AgAl0.2Ga0.8O2 exhibits a gap of 2.31 eV. V₅Al₈ is a metal ($E_g$ = 0 eV). For yttrium aluminium garnet (Y₃Al₅O₁₂), the gap is 6.5 eV. The gap in SrSn0.8Al0.2O3 amounts to about 4.0 eV. Al1.04In0.96P2 is known to have a gap of 2.3 eV. (Al0.11Ga0.89)2O3 has a 4.88 eV gap. Cerium dialuminide (CeAl₂) is a metal ($E_g$ = 0 eV). The conduction band of Al0.44In0.56P lies around 2.33 eV above its valence band. Al0.2Ga1.8O3 possesses a gap of about 4.79 eV. TiNi₂Al is a metal, with no gap.